Band gap
- CuAuSe4: 0.52 eV
- Li2In2SiSe6: 2.54 eV
- CuInGeSe4: 1.26 eV
- Ag2SnSe3: 0.81 eV
- Cu3NbS3.2Se0.8: 2.43 eV
- molybdenum(IV) selenide: 1.1 eV
- K2FeGe3Se8: 1.95 eV
- Ba2SnSe3F2: 2.49 eV
- Ga2.5As1.5Se1.5: 1.6 eV
- Ag6HgSiSe6: 1.0 eV